Table 9. Bandgap of some solids
Material	$E_g$ (eV)
GdV2BiO8	2.6
LaVO4	3.5